compound, source, value [muB per cation]
"CrO2 (P42/mnm, powder, 5 K): Field-induced magnetization per cation at 5 K in 50 kOe, not saturated, with V replacing 40% of the Cr (antiferromagnetic; undoped CrO2 saturates at 1.89 muB)", lab-measured, 0.07